Mo₆I₂S₆ is metallic, so its band gap is 0 eV.

The accepted value for the band gap of Pb₁₉As₂₆S₅₈ is 1.59 eV.

Stannic sulfide (SnS₂) is a semiconductor whose band gap is around 2.2 eV.

For zinc sulfide, $E_g$ = 3.67 eV.

Nd₄(GeS₄)₃ is known to have a band gap of 2.62 eV.

Nickel monosulfide (NiS) is characterized by a band gap of 0.15 eV.

With a band gap of around 3.1 eV, Li₂SrSnS₄ is a wide-gap material.

The valence and conduction bands of LaSO are separated by 2.56 eV.

The accepted value for the band gap of MgEr₂S₄ is 2.38 eV.

Cu2ZnSnS1.84Se2.16 is a semiconductor whose band gap is 1.27 eV.